The band gap is 1.0 eV for MoTe2, 1.1 eV for EuGa2Te4, 0.92 eV for FeTe2, 2.06 eV for Tl2TeBr6, 0.3 eV for Bi2Te2Se and 0 eV for ThBe13.